CoSc is a metal ($E_g$ = 0 eV).

Co3Th7 is a metallic conductor, and has no band gap.

For CoGeTe, the band gap is 0.6 eV.

What is the band gap of CoIn8Y2? It has none, as it is a metal.

The band gap of YGa5Co is 0 eV, as it is metallic.

The band gap of LuCo3B2 is 0 eV, as it is metallic.